Reported measurements

compound & method & unit cell \\
\hline
Sr4GaN3O (Pbca, 150 K) & experiment & a = 7.4 Å, b = 24.338 Å, c = 7.404 Å, 18.52 Å³ per atom \\
CoSe (P63/mmc) & experiment & a = 3.629 Å, c = 5.301 Å, 15.12 Å³ per atom \\
Ba3GeI2 (Fddd) & experiment & b = 14.082 Å \\
SrCoGe2O6 (C2/c, powder, 300 K) & experiment & a = 10.256 Å, b = 9.297 Å, c = 5.47 Å \\